LaSO's band gap is approximately 2.56 eV. It takes about 2.2 eV to lift an electron across the band gap of Fe2TiO5.